Values from experiment

As measured, SrCoGe2O6 (C2/c, powder, 300 K) is found to have a unit cell of a = 10.256 Å, b = 9.297 Å, c = 5.47 Å.